Reported measurements

YbAs (Fm-3m, film): Fraction of Yb replaced by Sc that shrinks the rock-salt YbAs lattice constant to match GaAs: the mismatch to GaAs falls from +0.8% in pure YbAs (positive means larger than GaAs) to under 0.05% at this Sc fraction by measurement -> value 0.2 Sc fraction x in ScxYb1-xAs